Tl₄SnSe₄ has a wider band gap (1.5 eV) than Tl₂SnS₃ (1.44 eV).

The accepted value for the band gap of Ge0.946Sn0.054 is around 0.61 eV.

CaSnO₃ is a wide-gap material. Its band gap is around 4.4 eV.

Sn2SbS1.5Se0.5I3 is a semiconductor. Its band gap is about 1.55 eV.

For SnSe₂, E_g = 1.0 eV.